With a band gap of 2.77 eV, Sr2CoGe2S6O is a semiconductor.

For RbSmGeSe4, the band gap is 2.2 eV.

Cr2Ge2Te6 is known to have a band gap of approximately 0.6 eV.

It takes 2.57 eV to lift an electron across the band gap of CuLa3GeS7.

For CoGe2, the band gap is zero.

The band gap in Zn0.9Ge0.9Ga0.2N2 amounts to approximately 3.05 eV.

$E_g$(Hg2GeSe4) = 1.17 eV.

The conduction band of Ge0.946Sn0.054 lies 0.61 eV above its valence band.

What is the band gap of LaNi2Ge2? It has none, as it is a metal.

With a band gap of approximately 3.15 eV, Ca2GeGa2S6O is a wide-gap material.